Table 2. Bandgap of some solids
Material	$E_g$ (eV)
NaSbS₂	1.73
CeAuSb₂	0